E_g(tin(II) oxide) = 0.7 eV. The valence and conduction bands of Sm4Se3O4 are separated by about 1.9 eV. The conduction band of calcium pyrovanadate lies 2.67 eV above its valence band. The band gap is 2.77 eV in Sr2CoGe2S6O, against 2.23 eV in CuTaO3. NaFe(WO4)2 has a band gap of about 2.3 eV.